Band gap
- Al2Ag2Bi2S3Cl8: 2.2 eV
- Cu0.68Ag0.3InTe2: 0.9 eV